Nb3Ir is a metal, with no band gap.

The band gap of cerium niobate (3.25 eV) is narrower than that of barium metaniobate (3.77 eV).

$E_g$(Ag2Nb4O11) = 3.1 eV.